{"formula": "CuErIn (P-62m, by magnetic susceptibility)", "source": "experimental", "Néel temperature [K]": 3.1}
{"formula": "CePdZn (Pnma, from magnetic data)", "source": "experimental", "Néel temperature [K]": 3.2}
{"formula": "TbSi2Rh2 (I4/mmm, of the Tb moments, by magnetic susceptibility, on a single crystal, for Tb)", "source": "experimental", "Néel temperature [K]": 94}
{"formula": "TbFe2Al10 (Cmcm, of the Tb moments, by neutron diffraction, for Tb)", "source": "experimental", "Néel temperature [K]": 16}
{"formula": "MnVCuO4 (Cmcm, roughly, of the Mn moments, by magnetic susceptibility and heat capacity, for Mn)", "source": "experimental", "Néel temperature [K]": 20}
{"formula": "FeCl3 (R-3, roughly, by neutron scattering, on a single crystal)", "source": "experimental", "Néel temperature [K]": 8}
{"formula": "SrCoO2.5 (Ima2, by differential scanning calorimetry, on a polycrystal)", "source": "experimental", "Néel temperature [K]": 537}
{"formula": "Co2GeO4 (Fd-3m, roughly)", "source": "experimental", "Néel temperature [K]": 21}
{"formula": "CaMn2O4 (Pbcm)", "source": "experimental", "Néel temperature [K]": 217}
{"formula": "CoO6OsSr2 (I4/m, from the heat capacity)", "source": "experimental", "Néel temperature [K]": 108}